Measured properties

composition & method & electron mass [m_e] \\
\hline
GaP (F-43m, transverse) & experiment & 0.25 \\
GaAs (F-43m, film, zinc blende, 4.2 K) & experiment & 0.068 \\